Ag₅Cd₈ is a metal ($E_g$ = 0 eV). CsZnAgS₂ is a semiconductor whose band gap is 2.12 eV. Silver thioarsenite is characterized by a band gap of 2.0 eV. AgSb0.3Bi2.7S5's band gap is about 0.6 eV.